Li2CdGeSe4 exhibits a band gap of approximately 2.5 eV. Dimagnesium germanide (Mg2Ge)'s band gap is approximately 0.54 eV. Ba3GeS5 is characterized by a band gap of 3.0 eV. It takes 0.75 eV to lift an electron across the band gap of Mg2Ge0.6Si0.4.